Ga1.2In0.8O3
Band-gap energy: 3.82 eV

Sr₂GeGa₂S₆O
Band-gap energy: 3.15 eV

Zn0.9Mn0.1Ga2Se4
Band-gap energy: 2.34 eV

Gd₃Sc₂Ga₃O₁₂
Band-gap energy: 6.4 eV